Experimental results

compound	unit cell (measured)
Eu2AgSi3 (Fddd)	b = 14.585 Å